Band gap
- V₅O₉: 0.2 eV
- Ba₃Lu₄O₉: 5.64 eV
- lithium platinate: 2.3 eV
- chromium trioxide (CrO₃): 2.0 eV